Measured properties

GaSe (R3m): Frequency of the intralayer shear E''(2) phonon in ε-polytype GaSe with 0.38 mass% Te (about 0.44% of the Se replaced); its THz absorption appears on Te doping and is not seen in the undoped crystal by measurement -> value 1.77 THz